How wide is the gap in BiSI? It's around 1.63 eV.

CuI is known to have a gap of about 3.0 eV.

Rb2SnBr5.5I0.5 is known to have a gap of 2.29 eV.

CdI2 is a wide-gap material with a gap of 3.5 eV.